Measurements on TiBi12O20 (I23, 293 K) yield a unit cell of a = 10.202 Å, 16.09 Å³ per atom.